Band gap
- Cs2Sn2IBr5: 1.71 eV
- InSb2Se4Br: 1.35 eV
- CuAlBr4: 4.39 eV
- H4Pb3C4Br4O4: 3.71 eV